How wide is the band gap in BaGa2SiS6? It's about 3.75 eV. What is the band gap of Ga2S3? It is 2.84 eV. The conduction band of Al0.8Ga0.2Sb lies around 1.49 eV above its valence band. Going from In0.14Ga0.86Sb to Y4GaSbS9, the band gap rises from 0.55 eV to 2.06 eV. AgGaTe2 (Eg = 1.32 eV) is a semiconductor. Al0.25Ga0.25In0.5P possesses a band gap of about 2.25 eV. The band gap in ZnGa2Se4 amounts to around 2.2 eV. Gd3Ga3Al2O12 has a band gap of about 5.96 eV. ThGa4Co is a metal, with no band gap.